For Si3(BiO3)4, Eg = 4.35 eV. Cs3Bi2Br9 possesses an energy gap of approximately 2.54 eV. Ge3Bi2Te6 exhibits an energy gap of 0.24 eV. Cs3Sb1.48Bi0.52Cl9 has an energy gap of 2.83 eV. What is the energy gap of SrBi2O6? It is about 1.93 eV. Bi4B2O9 is a wide-gap material whose energy gap is 3.02 eV. For ZnBi12O20, Eg = 2.69 eV. Eg(GdBi2ClO4) = 2.34 eV. NaBiO3 is a semiconductor whose energy gap is 2.6 eV. Ca4Bi6O13 is characterized by an energy gap of 2.82 eV.